Table 4. Band-gap energy of some solids
Material	Eg (eV)
Ce₂Ge₅Rh₃	0
YRS (YbRh₂Si₂)	0